Experimental results

## KBe2BO3F2 (R32, powder, 295 K): Lattice constant a (hexagonal axes) of the centrosymmetric R-3c polymorph of KBe2BO3F2, at ambient pressure and room temperature; the R32 phase measured in the same work has a = 4.429 A, so no change
Measured results
value: 4.429 A